How wide is the band gap in Sr2Ti0.6Mn0.4O4? It's 1.8 eV. How wide is the band gap in RbWTaO6? It's 3.8 eV. Consider La2Co2Se2O3, which has a band gap of 1.4 eV. The band gap in Ag2O amounts to 1.2 eV. The valence and conduction bands of KH3(SeO3)2 are separated by around 4.88 eV. NaEr(MoO4)2 is a wide-gap material. Its band gap is 3.69 eV. Ti0.993V0.007O2 is a wide-gap material. Its band gap is 3.18 eV. It takes approximately 1.25 eV to lift an electron across the band gap of Ag2BiO3. How wide is the band gap in CuScO2? It's about 3.5 eV. Take the band gap of La2O2SO4 to be about 5.3 eV.